Some typical values of the bandgap are 1.84 eV for antimony selenobromide and 0.8 eV for CdGa4Sb4Te.